{"formula": "NbGe2 (P6222, along c, 300 K): Electrical resistivity along the c axis (current along [0001]) at 300 K of NbGe2 in the P6422 structure, the mirror image of P6222; an absolute value, not a difference between the two forms (residual resistivity 0.05 uOhm cm, resistance ratio 640)", "source": "measured", "value [uOhm cm]": 29}
{"formula": "Nb3Sn (Pm-3n, polycrystal): Residual resistivity just above the superconducting transition of Nb3Sn containing 0.9 at% Ga (on Sn sites), raised from 15 uOhm cm in Ga-free filaments made the same way; uncertainty about 20%", "source": "measured", "value [uOhm cm]": 23}